EuAgSeF has a forbidden gap of around 2.11 eV.

Consider Pb2Nb2Se4O15, which has a forbidden gap of 3.15 eV.

The forbidden gap of PrMo6Se8 is 0 eV, as it is metallic.

How wide is the forbidden gap in CuGaS0.5Se1.5? It's 1.87 eV.

It takes approximately 0.9 eV to lift an electron across the forbidden gap of Ag3AuSe2.

Pb0.83Sn0.17Se's forbidden gap is 0.11 eV.